Li2HfTeO6 has a bandgap of 3.98 eV.

The conduction band of lithium nickel phosphate (LiNiPO4) lies 5.1 eV above its valence band.